Experiment gives Sr4I6O (P63mc, 150 K) a unit cell of a = 10.747 Å, c = 7.868 Å, 35.77 Å³ per atom.
Experiments find that Gd3CoGaS7 (P63, powder) has a unit cell of c = 6.092 Å.
Experiment gives La3SbO7 (Cmcm, powder) a unit cell of c = 7.74 Å.
Experiments find that Al2W5O16 (I4/mmm) has a unit cell of a = 3.75 Å, c = 39.5 Å, 12.08 Å³ per atom.
Experiment gives C4H9N (P21/c, 135 K) a unit cell of a = 8.661 Å, b = 5.208 Å, c = 10.672 Å.
Experiments find that Mn0.333Sb0.667O2 (P42/mnm) has a unit cell of a = 4.709 Å, c = 3.126 Å.
Experiments find that BiSBr0.5034Cl0.4966 (Pnma) has a unit cell of a = 8.006 Å, b = 4.03 Å, c = 9.859 Å.
Experiments find that Sr2FeCoO5.89 (I4/m, 300 K) has a unit cell of a = 5.461 Å, c = 7.711 Å.
Experiment gives Yb2Tl (Pnma) a unit cell of a = 7.217 Å, b = 5.27 Å, c = 9.821 Å, 31.13 Å³ per atom.
Experiments find that CuTe2I (P21/c, 293 K) has a unit cell of a = 8.665 Å, b = 4.914 Å, c = 16.496 Å.
Experiments find that YVO4 (I41/a, powder) has a unit cell of a = 5.04 Å, c = 11.24 Å.
Experiments find that CrGeTe3 (R-3, trigonal R-3 layered, hexagonal setting) has a unit cell of a = 6.827 Å, c = 20.562 Å.
Experiment gives Pb3P2S8 (P213, cubic acentric Pb3P2S8, 300 K) a unit cell of a = 10.925 Å.
Experiment gives NdP5O14 (P21/c, 160 K) a unit cell of 12.79 Å³ per atom.
Experiment gives V2GeC (P63/mmc, powder) a unit cell of c = 12.253 Å.
Experiments find that Sr2FeWO6 (P21/c, powder, 295 K) has a unit cell of a = 5.643 Å, b = 5.61 Å.
Experiment gives TlReO4 (P21/c) a unit cell of 18.22 Å³ per atom.
Experiment gives La4MnFe3O12 (Pnma) a unit cell of b = 7.854 Å.
Experiments find that LiScF4 (I41/a, powder) has a unit cell of a = 4.981 Å, c = 10.075 Å.
Experiments find that Tb2O2S (P-3m1, powder) has a unit cell of a = 3.824 Å.
Experiment gives CuH5C6SO (P212121) a unit cell of a = 4.001 Å, b = 5.125 Å, c = 28.915 Å, 10.59 Å³ per atom.
Experiment gives Mn2VGa (Fm-3m, polycrystal) a unit cell of a = 5.914 Å.
Experiments find that Sr3B6Rh8 (Fmmm) has a unit cell of a = 5.572 Å, b = 9.921 Å, c = 17.118 Å, 13.92 Å³ per atom.
Experiments find that MgMoN2 (P63/mmc, powder) has a unit cell of c = 10.472 Å.
Experiments find that PbS (Fm-3m, powder) has a unit cell of a = 5.934 Å.
Experiment gives CuAuF5 (P-1) a unit cell of 13.74 Å³ per atom.
Experiment gives FeAl2 (I4/mmm, powder) a unit cell of a = 3.031 Å, c = 8.496 Å.
Experiment gives Cu0.25Co0.75Fe2O4 (Fd-3m, 298 K) a unit cell of a = 8.393 Å.
Experiments find that ErCuAs2 (P4/nmm, 293 K) has a unit cell of a = 3.865 Å, c = 9.802 Å, 18.30 Å³ per atom.
Experiment gives Nd4Sb3 (I-43d) a unit cell of a = 9.37 Å, 29.38 Å³ per atom.
Experiments find that BaCeC2O6F (R3m) has a unit cell of a = 5.07 Å, c = 38.408 Å, 12.95 Å³ per atom.
Experiments find that Ca0.993Er0.007F2.007 (Fm-3m, nanostructure) has a unit cell of a = 5.463 Å.